Forbidden gap
- Lu0.5Yb0.5VO4: 3.66 eV
- YVO4: 3.7 eV